The energy gap of NaHfCuSe₃ is 1.3 eV. AsHfOs has no energy gap: it is a metal. The accepted value for the energy gap of NdHfO₂N is about 3.4 eV. For HfOs₂, the energy gap is zero.